| Material | Eg (eV) |
|---|---|
| GaP0.8As0.2 | 2.2 |
| SrSnP | 0 |